## Nb2O2F3 (C2/c)
Experimental results
unit cell: c = 5.7 Å

## Tb3In5S12 (P21/m)
Experimental results
unit cell: 22.6 Å³ per atom

## Sm2Si2O7 (P41)
Experimental results
unit cell: a = 6.7 Å, c = 24.4 Å, 12.4 Å³ per atom

## Li2S (Fm-3m)
Experimental results
unit cell: a = 5.72 Å

## UInAu2 (Fm-3m)
Experimental results
unit cell: a = 6.97 Å, 21.2 Å³ per atom

## RbNaSnF6 (Pbcn)
Experimental results
unit cell: a = 8.16 Å, b = 13.13 Å, c = 10.96 Å, 16.3 Å³ per atom

## ZnH8C6O4 (P-1, 120 K)
Experimental results
unit cell: 9.6 Å³ per atom

## TlInTe2 (I4/mcm)
Experimental results
unit cell: a = 8.48 Å, c = 7.19 Å, 32.3 Å³ per atom